The bandgap in CsBr amounts to around 7.3 eV.

For Cs2SnCl4.25Br1.75, the bandgap is approximately 3.77 eV.